compound & method & formation enthalpy [kJ/mol] \\
\hline
HfRu (Pm-3m, by calorimetry) & experiment & -184 \\
Ga3Rh (P42/mnm, by direct synthesis calorimetry) & experiment & -179 \\
FePt (P4/mmm, give or take 0.02) & experiment & -46 \\
C4H8N2O3 (P21) & experiment & -789 \\